LuRhO3 and SrCaTa2(NO2)2 have band gaps of 2.2 and 2.35 eV, respectively. The band gap in Sr2TiO3F2 amounts to about 3.36 eV. Consider neodymium ferrite, which has a band gap of around 2.06 eV. Chromium orthovanadate (CrVO4) is a semiconductor with a band gap of 2.6 eV. The band gap in holmium oxide amounts to approximately 5.3 eV.